Laboratory data

[experimental] RbI (Fm-3m, 298 K): Equilibrium limit of the rock-salt Rb1-xCsxI solid solution at 25 °C, given as the RbI mole fraction (1-x) at the RbI-rich edge of the RbI-CsI miscibility gap; with more than about 7.8% of Rb replaced by Cs, a CsI-rich phase separates: value = 0.922 mole fraction RbI